For ScV6Sn6, the bandgap is zero. The accepted value for the bandgap of ScNiSb is 0.38 eV. Sc has no bandgap: it is a metal. ScAu has no bandgap: it is a metal. For CeScO3, the bandgap is 2.91 eV. Consider SrScCuS3, which has a bandgap of 2.24 eV.